{"formula": "Zr1.12Ir0.98Sb0.90 (F-43m, 97% dense, 295 K)", "source": "lab-measured", "longitudinal speed of sound [km/s]": 4.479}
{"formula": "MgO (Fm-3m)", "source": "lab-measured", "longitudinal speed of sound [km/s]": 9.71}
{"formula": "KCdSb (P4/nmm, ceramic, tetragonal, 300 K)", "source": "lab-measured", "longitudinal speed of sound [km/s]": 2.688}
{"formula": "NaAl(SiO3)2 (C2/c)", "source": "lab-measured", "longitudinal speed of sound [km/s]": 8.77}
{"formula": "Mg2.99Y0.01Sb2 (P-3m1, 95% dense)", "source": "lab-measured", "longitudinal speed of sound [km/s]": 3.917}
{"formula": "Au (Fm-3m, polycrystal)", "source": "lab-measured", "longitudinal speed of sound [km/s]": 3.25}
{"formula": "Mg2SiO4 (Pnma, at room temperature, from the elastic moduli and density)", "source": "lab-measured", "longitudinal speed of sound [km/s]": 8.59}
{"formula": "NaCl (Fm-3m, B1 rock salt, 300 K)", "source": "lab-measured", "longitudinal speed of sound [km/s]": 4.556}
{"formula": "AgInTe2 (I-42d, polycrystal, 295 K)", "source": "lab-measured", "longitudinal speed of sound [km/s]": 3.125}
{"formula": "Mg3Al2Si3O12 (Ia-3d, 295 K)", "source": "lab-measured", "longitudinal speed of sound [km/s]": 9.101}
{"formula": "FeS2 (Pa-3, from the elastic moduli and density)", "source": "lab-measured", "longitudinal speed of sound [km/s]": 7.87}
{"formula": "Cu2CoSnSe4 (I-42m, ceramic, 97% dense, stannite, 300 K)", "source": "lab-measured", "longitudinal speed of sound [km/s]": 3.754}
{"formula": "LuNi0.98Co0.02Sb (F-43m, 295 K)", "source": "lab-measured", "longitudinal speed of sound [km/s]": 4.495}
{"formula": "Mg3Sb2 (P-3m1)", "source": "lab-measured", "longitudinal speed of sound [km/s]": 3.79}
{"formula": "Cu2Ga0.05Ge0.95Se3 (Imm2, 295 K)", "source": "lab-measured", "longitudinal speed of sound [km/s]": 3.5}
{"formula": "Zr (P63/mmc, polycrystal)", "source": "lab-measured", "longitudinal speed of sound [km/s]": 4.698}
{"formula": "SiO2 (C2/c)", "source": "lab-measured", "longitudinal speed of sound [km/s]": 8.19}
{"formula": "Fe2O3 (R-3c, ceramic, corundum)", "source": "lab-measured", "longitudinal speed of sound [km/s]": 7.901}
{"formula": "TiSi2 (Fddd)", "source": "lab-measured", "longitudinal speed of sound [km/s]": 8.629}
{"formula": "Mo (Im-3m, polycrystal, 295 K)", "source": "lab-measured", "longitudinal speed of sound [km/s]": 6.25}
{"formula": "MgO (Fm-3m, 295 K)", "source": "lab-measured", "longitudinal speed of sound [km/s]": 9.65}
{"formula": "Ru (P63/mmc, 295 K)", "source": "lab-measured", "longitudinal speed of sound [km/s]": 6.78}
{"formula": "Mg (P63/mmc, polycrystal, 295 K)", "source": "lab-measured", "longitudinal speed of sound [km/s]": 5.77}
{"formula": "Ti (P63/mmc, polycrystal, 295 K)", "source": "lab-measured", "longitudinal speed of sound [km/s]": 6.07}